Table 3. Bandgap of some solids
Material	Eg (eV)
sodium iridate	0.42
Bi2O2(OH)(NO3)	3.24
NaV2O5	0.9
Li2MnO3	2.17